The conduction band of copper cadmium tin selenide lies about 0.94 eV above its valence band.

What is the band gap of Rb3Cu8Se6? It has none, as it is a metal.

CsCuZrS3 exhibits a band gap of 1.42 eV.

EuCu3Fe4O12 has a band gap of 0.12 eV.